Laboratory data

LiBC (P63/mmc, powder, hexagonal layered) by measurement -> unit cell a = 2.75 Å, c = 7.05 Å
Cd0.93Ni0.07O (Fm-3m, film) by measurement -> unit cell a = 4.67 Å
H2C2NOF3 (P212121, 143 K) by measurement -> unit cell a = 4.55 Å, b = 5.95 Å, c = 14.73 Å, 11.1 Å³ per atom
Fe2PO5 (I41/amd, 293 K) by measurement -> unit cell a = 5.34 Å, c = 12.46 Å, 11.1 Å³ per atom
Fe2.25Si0.75O4 (Fd-3m) by measurement -> unit cell a = 8.29 Å
C4H7NS2I2 (Cc, 293 K) by measurement -> unit cell 15.6 Å³ per atom
H2C2O (Pca21, 293 K) by measurement -> unit cell a = 7.13 Å, b = 12.15 Å, c = 13.3 Å, 9.6 Å³ per atom
Cu2HgSnS4 (I-42m, powder) by measurement -> unit cell a = 5.58 Å